Band-gap energy
- Cd(LuS2)2: 2.5 eV
- Lu0.5Ho0.5VO4: 3.68 eV
- Lu: 0 eV
- Lu2SiO5: 6.6 eV